The band gap is 1.8 eV in Sr2Ti0.6Mn0.4O4, against 1.02 eV in Cs2TiI6. The conduction band of Sm2Ti2O7 lies 3.5 eV above its valence band. Another example is La4Ti3O12, with a band gap of 3.9 eV. Ti3Bi is a metal (Eg = 0 eV). La2TiZnO6 possesses a band gap of 3.9 eV.